Values from experiment

| formula | unit cell, measured |
|---|---|
| CdSe0.4S0.6 (P63mc) | a = 4.22 Å, c = 6.8 Å |
| Ag2C4P2O7NH10 (P-1, 296 K) | 9.6 Å³ per atom |
| NH9FeC2P2O7 (P-1, 293 K) | 9.2 Å³ per atom |
| Sr2TaN3 (C2/c, powder) | a = 6 Å, b = 11.31 Å, c = 12.6 Å |
| B2Pb2S5 (P41212) | a = 9.62 Å, c = 15.51 Å, 19.9 Å³ per atom |
| ZrTiTe4 (P2/m) | c = 6.55 Å |
| ScOF (P21/c) | 11.5 Å³ per atom |
| Sr2LuReO6 (P21/c, powder) | b = 5.77 Å |
| NiS1.40Se0.60 (Pa-3, 298 K) | a = 5.77 Å |
| ZrRhGa (P-62m) | a = 7.21 Å, c = 3.37 Å |
| Mg4TiAl12HO24 (P63mc) | a = 5.7 Å, c = 27.6 Å, 9.2 Å³ per atom |
| LaRhIn2 (Cmcm, polycrystal) | b = 10.26 Å |